Table 5. Band-gap energy of some solids
Material	E_g (eV)
Ti2SC	0
dirhodium trisulfide (Rh2S3)	0.8
BaHf0.057Zr0.943S3	1.87
KBi3S5	1.26